CsZnPrTe3
Forbidden gap: 2.12 eV

PrLuSe3
Forbidden gap: 1.56 eV

SrPt3P
Forbidden gap: 0 eV

YPtSb
Forbidden gap: 0.16 eV